Reported measurements

- BaF2 (Fm-3m): Ce3+ absorption energy (experimental) 4.2 eV